CsNi2Se2 has no band gap: it is a metal.

Cs2PtBr6 is known to have a band gap of 1.88 eV.

For Cs2HfCl6, the band gap is 5.6 eV.

C8Cs is a metal (E_g = 0 eV).

E_g(Cs3Bi0.96Sb1.04Br9) = 2.47 eV.

CsGeI3 is a semiconductor with a band gap of 1.6 eV.

CsI3 is a semiconductor with a band gap of 1.79 eV.

CsHgBr3 possesses a band gap of 3.0 eV.

E_g(Cs2NaBiCl6) = 3.42 eV.

For Cs4PbI6, the band gap is 3.38 eV.